For chromium antimony trisulfide (CrSbS3), Eg = 0.9 eV.

SnS0.1Se0.9 is known to have a band gap of around 0.86 eV.

Consider ThSO, which has a band gap of 2.22 eV.

It takes about 2.88 eV to lift an electron across the band gap of SrTb2S4.